Experimental results

Q: What unit cell has been measured for Cs3ZnI4NO3 (Pnma)?
A: a = 10.114 Å, b = 11.601 Å, c = 14.29 Å, 34.93 Å³ per atom.

Task: give the experimental result for Cs3Ta2AsS11 (P21/c, 100 K).
Answer: unit cell 27.89 Å³ per atom

Q: What unit cell has been measured for CdCr2S4 (Fd-3m, cubic spinel, 300 K)?
A: a = 10.247 Å.

Task: give the experimental result for C3H3ON2 (P-1, 153 K).
Answer: unit cell 9.31 Å³ per atom

Q: What unit cell has been measured for V6C5 (P3112)?
A: a = 5.09 Å, c = 14.4 Å, 9.79 Å³ per atom.

Q: What unit cell has been measured for CsYbS2 (P63/mmc)?
A: a = 4.022 Å.

Q: What unit cell has been measured for SiC (R3m)?
A: a = 3.079 Å, c = 189.259 Å, 10.36 Å³ per atom.

Q: What unit cell has been measured for CuC4N3 (I41md, powder, beta, tetragonal, triply interpenetrating (10,3)-b nets, 298 K)?
A: a = 7.551 Å, c = 9.044 Å.

Task: give the experimental result for CeAuCd (P-62m, powder).
Answer: unit cell c = 4.107 Å

Q: What unit cell has been measured for HoPd2P2 (I4/mmm, powder)?
A: a = 4.03 Å, c = 9.84 Å.

Task: give the experimental result for GdSF (P4/nmm, powder).
Answer: unit cell c = 6.861 Å

Q: What unit cell has been measured for GdScO3 (P-3m1)?
A: a = 3.6 Å.

Q: What unit cell has been measured for TaSe1.2Te0.8 (P-3m1, 1T polymorph, 300 K)?
A: a = 3.547 Å.

Task: give the experimental result for Cu3Au (Pm-3m, polycrystal).
Answer: unit cell a = 3.746 Å

Q: What unit cell has been measured for Zr2SnC (P63/mmc, powder)?
A: c = 14.57 Å.

Q: What unit cell has been measured for La4In21Pd10 (C2/m)?
A: 21.19 Å³ per atom.

Task: give the experimental result for Hg4As2I3 (Pa-3).
Answer: unit cell a = 12.999 Å, 30.51 Å³ per atom

Q: What unit cell has been measured for Al0.5TiZrPdCuNi (Im-3m, bcc solid solution)?
A: a = 3.2 Å.

Q: What unit cell has been measured for AgFeBr4 (P21/c, powder)?
A: a = 7.538 Å, b = 6.869 Å, c = 13.852 Å.

Task: give the experimental result for ZnO (P63mc, powder, wurtzite, 300 K).
Answer: unit cell c = 5.21 Å

Task: give the experimental result for MgH20S2N2O14 (P21/c).
Answer: unit cell 8.94 Å³ per atom

Task: give the experimental result for LiInAg2 (Fm-3m, powder, 290 K).
Answer: unit cell a = 6.57 Å

Task: give the experimental result for NbPt3 (P21/m).
Answer: unit cell 15.35 Å³ per atom

Q: What unit cell has been measured for PtSbS (P213, powder, ullmannite-type cubic, 300 K)?
A: a = 6.174 Å.

Q: What unit cell has been measured for Re0.90W0.10B2 (P63/mmc)?
A: a = 2.902 Å, c = 7.506 Å.

Task: give the experimental result for CeIr3Ge7 (R-3c, rhombohedral ScRh3Si7 type, hexagonal setting).
Answer: unit cell a = 7.89 Å, c = 20.78 Å

Task: give the experimental result for Ca2GeO4 (I41/acd, powder, Ruddlesden-Popper n=1, octahedrally rotated, 24 K).
Answer: unit cell a = 5.217 Å, c = 23.858 Å

Q: What unit cell has been measured for MnS (P63mc, powder)?
A: a = 3.979 Å, c = 6.447 Å.

Task: give the experimental result for K2Se (Fm-3m).
Answer: unit cell a = 7.676 Å, 37.69 Å³ per atom

Q: What unit cell has been measured for NdClO (P4/nmm, powder)?
A: a = 4.014 Å, c = 6.756 Å.

Task: give the experimental result for C10H9 (P-1, 292 K).
Answer: unit cell 9.54 Å³ per atom

Task: give the experimental result for YP (Fm-3m).
Answer: unit cell a = 5.652 Å, 22.57 Å³ per atom